composition	value (experimental) [at.% Ti]
Co3W (P63/mmc, polycrystal, 1273 K): Maximum solubility of Ti in hexagonal D019 Co3W at 1273 K (approximate), in at.% of all atoms. Ti takes the place of W: the most Ti-rich D019 phase found was Co75.3Ti15.2W9.5, so about 60% of the W can be replaced with the structure kept	15.2
TaNi2 (I4/mmm): Solid-solubility limit of Ti in TaNi2 at 1000 °C: the highest Ti content, in percent of all atoms, measured in the TaNi2 phase of equilibrated Ni-Ti-Ta alloys	21.9
Zr2Al3 (Fdd2, polycrystal, 1073 K): Solid solubility of Ti in Zr2Al3 at 800 degC: the most Ti found dissolved in the phase in equilibrated Al-Ti-Zr samples, as a percentage of all atoms	1.3